Samarium oxide chloride (SmOCl) possesses a band gap of around 4.74 eV.

CuHgSCl is a semiconductor whose band gap is 1.52 eV.